The valence and conduction bands of Ag₂BaSnS₄ are separated by 1.88 eV. The valence and conduction bands of Ba₂SnS₅ are separated by 2.38 eV. Take the band gap of BaHf0.54Zr0.46S3 to be about 1.94 eV. Ba₂Cd(BO₂)₆ is characterized by a band gap of about 4.59 eV.